Bandgap
- K₂CsSb: 1.0 eV
- LaCuSb₂: 0 eV